For Ag3SI (β), E_g = 1.11 eV.

Ag3AuSe2 (E_g = 0.9 eV) is a semiconductor.

AgBiI4 exhibits a band gap of approximately 1.72 eV.

For Cs2AgTlBr6, the band gap is 0.95 eV.